E_g(TlHgCl3) = 2.74 eV. Tl2Te3 is a semiconductor whose band gap is 0.7 eV.